| Compound | Gap (eV) |
|---|---|
| RhI₃ | 1.2 |
| HfRh | 0 |